Band gap
- Ag2SrSiS4: 2.08 eV
- Tl3PS4: 2.2 eV
- LiCu3TiS4: 2.23 eV
- WS2: 1.35 eV
- Ta3PbS6: 0 eV
- Cu0.645Ga0.615Ge0.38S2: 2.28 eV